CuIn2Se3.5 is a semiconductor with a gap of approximately 1.22 eV. Ca2CuO2Cl2 is known to have a gap of 2.04 eV. The gap of Nb0.78Ta0.22CuO3 is 1.97 eV. The valence and conduction bands of EuCu2SnSe4 are separated by approximately 1.55 eV. CuIr2S4's gap is 0.15 eV. GaCuO2 (Pna21) is known to have a gap of approximately 1.47 eV.